Laboratory data

[lab-measured] SiO2 (P3121, in the basal plane, 295 K): Slope of the thermal diffusivity (not conductivity) of single-crystal alpha-quartz perpendicular to the c axis with quasi-hydrostatic pressure (not biaxial strain), at room temperature, up to 33 kbar; positive means the diffusivity rises under compression: value = 3.1 1e-4 cm2/(s kbar)